NaCu2O2 is known to have a bandgap of 2.25 eV. For NaSnAs, E_g = 0.65 eV. How wide is the bandgap in sodium metaantimonate (NaSbO3)? It's 3.6 eV. Na8Si46 is a metal (E_g = 0 eV). Hg4Na is a metal (E_g = 0 eV). Na2Cr3As3 is a metallic conductor, and has no bandgap.